It takes 0.2 eV to lift an electron across the energy gap of PbBi4Te7.

The valence and conduction bands of ErV2BiO8 are separated by 2.63 eV.